compound, source, value [1]
"CaF2 (Fm-3m, 295 K): Bridgman parameter g = -(d ln kappa / d ln V) at constant temperature, from hydrostatic pressure up to 1 GPa at room temperature; positive means the thermal conductivity rises on compression", experimental, 9.2
"NaNO3 (R-3c): Pressure derivative of the bulk modulus, K' = dK/dP, of calcite-type NaNO3 (positive means it stiffens under pressure; K0 = 258 kbar); uncertainty 1.5", experimental, 6.6
"ZrO2 (P42/nmc, powder, 295 K): Pressure derivative dB/dP of the bulk modulus of tetragonal zirconia with 3 mol% Y2O3 (positive means stiffening under hydrostatic compression), from a third-order Birch-Murnaghan fit with B0 = 170 GPa", experimental, 6.4
"MnS2 (Pa-3, powder, pyrite, 300 K): B' from Birch-Murnaghan fit to measured volumes", experimental, 5.1
"InSe (C2/m, powder): Pressure derivative of the bulk modulus, B0' = dB/dP at zero pressure (positive means stiffening on compression), from one equation of state for monoclinic InSe and the tetragonal phase it continuously becomes near 19 GPa", experimental, 5.4
"BaSnO3 (Pm-3m, powder, cubic perovskite, 300 K): B0' from third-order Birch-Murnaghan fit", experimental, 5.4
"CaO (Fm-3m): isothermal Anderson-Grüneisen parameter δT = dln(thermal expansion coefficient)/dln(volume) (positive where compression lowers the expansion coefficient), as one mean over a wide range of temperature, from the bulk modulus's measured fall on heating", experimental, 5.06
"KFe2As2 (I4/mmm, powder, tetragonal ThCr2Si2-type, 300 K): K' from Murnaghan fit to V(P)", experimental, 6.1
"MgO (Fm-3m, 300 K): Exponent g in kappa = kappa0 (density/density0)^g, fitted to the room-temperature thermal conductivity from ambient pressure to 60 GPa; positive means the conductivity rises on compression", experimental, 5
"CdSe (P63mc, 295 K): Axial ratio c/a of wurtzite Cd1-xFexSe at room temperature, which stays the same as Fe replaces Cd from x = 0 to 0.10 (the ratio itself, not a change in it)", experimental, 1.63
"K2PdBr4 (P4/mmm): EPR g factor of a dilute Cu2+ dopant (spin 1/2, square-planar CuBr4 unit) on the Pd site of K2PdBr4, with the field along the fourfold axis; the dopant's moment along that axis is g/2 Bohr magnetons (free electron g = 2.0023)", experimental, 2.143
"Fe3Pt (Pm-3m): Mode Grüneisen parameter (-dln(frequency)/dln(volume)) of the TA1[110] transverse acoustic phonons of ordered Fe3Pt, approximate, at pressures from about 3 GPa (high-spin to low-spin transition) up to 7 GPa; positive means the phonons stiffen under compression", experimental, 8
"Ca3Ru2O7 (Cmc21, bilayer Ruddlesden-Popper, orthorhombic Bb2_1m): nu_ac = -eps_c/eps_a, out-of-plane, stress along a", experimental, 0.2
"BaF2 (Fm-3m): Volume per formula unit of hexagonal P63/mmc (Ni2In-type) BaF2, extrapolated to zero pressure, divided by that of fluorite BaF2 (below 1 means the hexagonal phase is denser)", experimental, 0.86
"Y2O3 (Ia-3, nanostructure, C-type cubic bixbyite, 300 K): B0', third-order Birch-Murnaghan", experimental, 3
"GaN (P63mc, film): Axial ratio c/a of wurtzite ScxGa1-xN at x = 0.14, lowered from 1.635 in the Sc-free film", experimental, 1.612
"Sb (R-3m): Positional parameter z of Sb at site 6c (0,0,z), hexagonal axes, under a hydrostatic pressure of 2.66 GPa; the value itself, with 0.25 the simple cubic limit", experimental, 0.2379
"SiPd2 (P-62m, 295 K): Fraction of the Pd 3f site occupied by Mn in Pd1.63Mn0.37Si (the Pd 3g site and both Si sites are refined as free of Mn)", experimental, 0.367
"Ca (Fm-3m, powder): Pressure derivative of the bulk modulus of fcc Ca, K' = dK/dP at zero pressure (positive: the lattice stiffens on compression), from a third-order Birch-Murnaghan fit of volume against pressure at room temperature, fitted together with K0 = 17.4 GPa", experimental, 3.22
"B (Pnnm, gamma-B28 orthorhombic, 293 K): K', third-order Birch-Murnaghan fit below 40 GPa", experimental, 2.5
"Ti2GeC (P63/mmc, polycrystal): Pressure derivative of the bulk modulus, K0' = dK/dP (± 0.2; positive means stiffer under compression), from a Birch-Murnaghan fit (K0 = 211 GPa) to the cell volume up to 49 GPa", experimental, 3.9
"SmS (Fm-3m): Poisson's ratio for uniaxial stress along [110] with the transverse strain along [1-10]: minus the [1-10] strain per unit [110] strain, in the small-strain limit. Positive means that [1-10] contracts when [110] is stretched", experimental, 0.435
"BW (Cmcm, powder): Pressure derivative of the bulk modulus, dB/dP, of orthorhombic WB (stabilised with 5% Ta on the W site), from a third-order Birch-Murnaghan fit with B0 = 329 GPa to its hydrostatic-equivalent compression curve to 52 GPa (positive means it stiffens under pressure)", experimental, 4.6
"Mg2SiO4 (Imma): Pressure derivative of the adiabatic bulk modulus, dK/dP (K0 = 170 GPa), from single-crystal elastic constants measured up to 14 GPa; positive means stiffening under pressure", experimental, 4.3
"NaCl (Fm-3m): isothermal Anderson-Grüneisen parameter δT = dln(thermal expansion coefficient)/dln(volume) (positive where compression lowers the expansion coefficient), as one mean over a wide range of temperature, from the bulk modulus's measured fall on heating", experimental, 5.96
"BaClF (P4/nmm, powder, along a, 295 K): Pressure derivative of the a-axis linear modulus Ba = -dP/dln(a) (positive: the axis stiffens under compression), from a Murnaghan-type fit up to about 21 GPa at room temperature with Ba = 132 GPa; uncertainty 5", experimental, 18
"SnO2 (P42/mnm, film): Ratio of the expansion along c to the biaxial compression in the (001) plane (relative strains, given as a magnitude: c grows by 0.67% per 1% of in-plane compression), from a linear fit over films compressed by up to about 0.6%", experimental, 0.67
"Au2S (Pn-3m, powder, cubic cuprite-type, 300 K): B0' from third-order Birch-Murnaghan fit, 0-8 GPa, Ne medium", experimental, 6.3
"Be22Re (Fd-3m, powder, cubic ZrZn22 type, 300 K): K0' from Vinet equation of state fit to 154 GPa", experimental, 3.6
"B6Se (Pmna, powder, orthorhombic, 300 K): B0' from third-order Birch-Murnaghan fit", experimental, 4
"Fe3Sn2 (R-3m, 295 K): Fractional coordinate z of Sn1, the tin at (0,0,z) that centres the kagome hexagons, in Fe3Sn2 under a hydrostatic pressure of 1 GPa at room temperature (hexagonal axes; the Fe plane is at z = 0.1131)", experimental, 0.1034
"Sr2RuO4 (I4/mmm, polycrystal, 296 K): Local distortion at a dilute Cd atom (under 1 ppm) on the Ru site of Sr2RuO4: asymmetry parameter eta of the electric-field gradient at 111Cd at 296 K (0 means axial symmetry, which is reached at 350 K and above)", experimental, 0.08